The accepted value for the forbidden gap of Ga4SnS7 is approximately 3.1 eV. The forbidden gap in CuIn5S8 amounts to 1.3 eV.